SrCdGeSe₄
Energy gap: 1.9 eV

Cu₃Cd₂In₃S₈
Energy gap: 1.43 eV